Laboratory data

Experiments find that Ga0.9Fe2.1O4 (Fd-3m, nanostructure, 4.2 K) has a saturation moment per atom of 0.4371 μB.
Experiments find that Co2MnSn0.5Sb0.5 (Fm-3m, 5 K) has a saturation moment per atom of 1.315 μB.
Experiment gives Co3(SnS)2 (R-3m, powder) a saturation moment per atom of 0.1243 μB.
Experiments find that Fe2N0.658C0.262 (P-31m, 80 K) has a saturation moment per atom of 0.7683 μB.